| Crystal | Band gap (eV) |
|---|---|
| cesium titanium(IV) iodide | 1.02 |
| Ag₃SI (β) | 1.11 |
| bismuth(III) iodide | 1.7 |
| Tm(IO₃)₃ | 4.1 |
| cesium tellurium iodide (Cs₂TeI₆) | 1.5 |
| bismuth selenide iodide | 1.32 |